Y2NiMnO6 (P21/c, powder, for Ni, 10 K) | experimental | ordered moment 1.8 μB
MnPt3 (Pm-3m, for Mn, 77 K) | experimental | ordered moment 3.6 μB
CeAlPd (P-62m, roughly, on the two thirds of the atoms that order, at a low temperature, by neutron diffraction, for Ce) | experimental | ordered moment 1.7 μB
YFe9.5Mo2.5 (I4/mmm, for Fe, 6 K) | experimental | ordered moment 0.9 μB
YbMn6Sn6 (P6/mmm, powder, for Mn, 2 K) | experimental | ordered moment 2.4 μB
NiF2 (P42/mnm, rutile with small orthorhombic distortion below TN, for Ni, 10 K) | experimental | ordered moment 2 μB
NdGa3Cu (I4mm, for Nd, 0.3 K) | experimental | ordered moment 2.3 μB
V2CoO4 (Fd-3m, powder, for V, 4 K) | experimental | ordered moment 0.7 μB
Ni3(SeO3)3H2O (P-1, powder, triclinic selenite hydrate, for Ni, 2 K) | experimental | ordered moment 2.3 μB
SmCoPO (P4/nmm, powder, layered RMXO-type oxide, for Co) | experimental | ordered moment 0.23 μB
Mn (I-43m, for Mn) | experimental | ordered moment 0.6 μB
Sr2MnMoO6 (P21/c, powder, for Mn, 1.8 K) | experimental | ordered moment 4.2 μB
TbAuIn (P-62m, powder, for Tb, 1.5 K) | experimental | ordered moment 9 μB
EuCu2Si0.8Ge1.2 (I4/mmm, for Eu, 5 K) | experimental | ordered moment 5.3 μB
Mn(CrS2)2 (Fd-3m, at 4.2 K, by neutron diffraction, for Mn) | experimental | ordered moment 4.7 μB
NaMnFeF6 (P321, powder, for Fe, 2 K) | experimental | ordered moment 4.4 μB
YFe6Ge6 (Cmcm, powder, for Fe, 2 K) | experimental | ordered moment 1.9 μB
Mn(BiTe2)2 (R-3m, powder, for Mn, 10 K) | experimental | ordered moment 4 μB
Pr2Fe2Se2O3 (I4/mmm, powder, for Fe) | experimental | ordered moment 3.4 μB
Gd(Co2B)6 (R-3m, for Co) | experimental | ordered moment 0.42 μB
Fe2O3 (R-3c, powder, for Fe) | experimental | ordered moment 4.2 μB
Cr3Te4 (C2/m, monoclinic, for Cr, 3 K) | experimental | ordered moment 2.7 μB
MnCoSi (Pnma, at 4.2 K, by neutron diffraction, for Co) | experimental | ordered moment 0.4 μB
CsVBr3 (P63/mmc, at a low temperature, by neutron scattering, for V) | experimental | ordered moment 1.9 μB
TbFe3(BO3)4 (P3121, roughly, at 2 K, by neutron diffraction, on a powder, for Fe) | experimental | ordered moment 4.4 μB
Sr3Ir2O7 (C2/c, monoclinic bilayer Ruddlesden-Popper, for Ir) | experimental | ordered moment 0.36 μB
Fe3Si (Fm-3m, the larger of two, with eight Fe neighbours, for Fe) | experimental | ordered moment 2.2 μB
Nd2Zr1.8Ti0.2O7 (Fd-3m, pyrochlore, for Nd) | experimental | ordered moment 1.3 μB
NdCoGe (P4/nmm, powder, for Nd) | experimental | ordered moment 2.6 μB
Sc3In (P63/mmc, for Sc) | experimental | ordered moment 0.051 μB
Mn2AlB2 (Cmmm, powder, for Mn, 1.6 K) | experimental | ordered moment 0.71 μB
Cu2FeSiS4 (Pmn21, powder, for Fe, 2 K) | experimental | ordered moment 2.9 μB